{"formula": "YZnCuP2 (P-3m1)", "source": "measured", "unit cell": "a = 3.983 Å"}